Consider Ga4SnSe7, which has a band gap of 2.55 eV. The band gap in tin(II) sulfide amounts to about 1.08 eV. SnTaS2 has a band gap of 0 eV. It is a metal. The band gap of U2SnRh2 is 0 eV, as it is metallic.